Experiment gives FeB (Pnma, powder) a saturation moment per atom of 0.549 μB. Experiment gives SrRu0.9Cr0.1O3 (Pnma, film, perovskite, coherently strained, 5 K) a saturation moment per atom of 0.22 μB. Experiments find that K3Yb(PO4)2 (P21/m, powder, 1.8 K) has a saturation moment per atom of 0.1304 μB. Experiments find that MnNi0.2Cu0.8Sb (F-43m, 5 K) has a saturation moment per atom of 1.167 μB. Experiment gives LaCoPO (P4/nmm, powder, 1111-type tetragonal, 5 K) a saturation moment per atom of 0.075 μB. Experiments find that UCo0.5Sb2 (P4/nmm, 1.9 K) has a saturation moment per atom of 0.3171 μB. Experiments find that FeCo2Ge (Fm-3m, polycrystal, 1.8 K) has a saturation moment per atom of 1.427 μB. Experiment gives FePd3 (Pm-3m) a saturation moment per atom of 1.1 μB. Experiment gives MnFe4Si3 (P63/mcm, 20 K) a saturation moment per atom of 0.9523 μB. Experiment gives EuO (Fm-3m, film, 4.5 nm) a saturation moment per atom of 3.35 μB. Experiments find that GdScGe (I4/mmm) has a saturation moment per atom of 2.467 μB. Experiments find that URhGe2 (Immm, 2 K) has a saturation moment per atom of 0.192 μB.